The valence and conduction bands of CsMoO₃(IO₃) are separated by 3.1 eV.

The band gap of Cs₂Au₂Br₆ (1.6 eV) is narrower than that of CsNbWO₆ (3.5 eV).

Consider Cs2SnCl5.11Br0.89, which has a band gap of 4.42 eV.

CsPb2Cl0.93Br4.07 possesses a band gap of approximately 3.88 eV.

Take the band gap of CsSnI₂Br to be around 1.4 eV.